KCuLa2S6
Band gap: 2.4 eV

La2S3
Band gap: 2.8 eV

Li3Sb (hexagonal)
Band gap: 1.0 eV

Li2SrTa2O7
Band gap: 3.9 eV